| Compound | Band gap (eV) |
|---|---|
| PtBiSe | 0 |
| LaFS0.51Se0.49 | 2.35 |
| zirconium(IV) selenide (ZrSe2) | 1.2 |
| Li2ZnSnSe4 | 2.0 |
| neodymium(III) selenide (Nd2Se3) | 1.6 |
| Cu2GeS0.6Se2.4 | 1.07 |
| K4Hf3Se14 | 2.02 |
| Ge(SeO3)2 | 5.27 |
| Cu1.92Zn0.98Ge0.18Si0.85Se4 | 1.95 |
| ZnLa2Se4 | 1.86 |